Measured properties

Fe2O3 (R-3c, powder, 294 K): Slope of the 57Fe magnetic hyperfine field of well-crystallised hematite at 294 K against the Al fraction x = Al/(Al+Fe), for x from 0 to 0.098 (51.78 T at x = 0); negative means that Al lowers the field at the Fe nuclei | experimental | value -8.2 T per unit Al/(Al+Fe)